Cu6PS5Br is a semiconductor. Its band gap is around 2.2 eV. Cadmium diphosphide has a band gap of about 2.02 eV. The band gap in TlDyP2Se6 amounts to around 2.03 eV. For trithorium tetraphosphide (Th3P4), E_g = 0.43 eV. ScV0.5P0.5O4 has a 3.46 eV band gap. The accepted value for the band gap of K2BaP2S6 is 4.1 eV.